Table 9. Band gap of some solids
Material	$E_g$ (eV)
AsPd₅	0
GaAs	1.42
ZrRuAs	0
B₁₂As₂	3.47
Ag₃AuTe₂	0.58
CsCdAuS₂	3.06
EuAuSb	0
YGeAu	0
Tl₂Au₄S₃	1.63
BaAu₂S₂	2.49